The band gap of In0.8Ga1.2HgSe4 is 1.89 eV.

CaGaSi is a metal (E_g = 0 eV).

GaAs0.25Sb0.75 is characterized by a band gap of around 0.68 eV.

AgGaGeS4 has a 2.8 eV band gap.

Lu2CoGa8 is metallic, so its band gap is 0 eV.

With a band gap of 2.64 eV, LiGaGe2Se6 is a semiconductor.